Table 8. Bandgap of some solids
Material	E_g (eV)
Pb2.8SBr1.8I1.9	2.29
Pb3.0SBr2.6I1.5	2.33
PbSeO4	4.3
Pb10Ag3Sb11S28	1.39
ZnGa6Pb5S15	2.32
CsPbBrCl2	2.88
Pb0.8Sn0.2Te	0.2
CsPbBr2.4Cl0.6	2.41
PbS0.5Se0.5	0.33
KPbBiSe3	0.58